Cu₂Ga₄Te₇ exhibits a band gap of 1.04 eV. Another example is GeTe, with a band gap of about 0.7 eV. Ag₃AuTe₂ possesses a band gap of 0.58 eV. In₄Te₃ has a band gap of around 0.48 eV.